Values from experiment

By experiment, one obtains for MnFe2Sb2(PO4)6 (R-3, powder, 295 K) a unit cell of a = 8.375 Å, c = 21.597 Å. By experiment, one obtains for SmGaSb2 (C2221) a unit cell of a = 4.309 Å, b = 22.093 Å, c = 4.332 Å. By experiment, one obtains for La3Ru8B6 (Fmmm, powder, Ca3Rh8B6-type orthorhombic) a unit cell of a = 5.568 Å, b = 9.811 Å, c = 17.518 Å. Measurements on Gd3Pd6Sb5 (Pmmn) yield a unit cell of c = 9.881 Å. By experiment, one obtains for C11H9 (P21, 100 K) a unit cell of 9.81 Å³ per atom. By experiment, one obtains for AgAuCl4 (C2/c) a unit cell of 24.88 Å³ per atom. Measurements on CaSr2Fe2O5Cu2S2 (I4/mmm, 300 K) yield a unit cell of a = 3.902 Å, c = 25.961 Å. By experiment, one obtains for TiO2 (I41/amd, anatase) a unit cell of a = 3.782 Å, c = 9.502 Å. By experiment, one obtains for BiSBr0.801Cl0.199 (Pnma) a unit cell of a = 8.096 Å, b = 4.049 Å, c = 9.85 Å. Measurements on Ce2Rh3Ga (R-3m, polycrystal) yield a unit cell of c = 11.944 Å. By experiment, one obtains for Ca2MnWO6 (P21/c, powder, 295 K) a unit cell of a = 5.462 Å. Measurements on SmRh (Pm-3m) yield a unit cell of a = 3.464 Å, 20.78 Å³ per atom.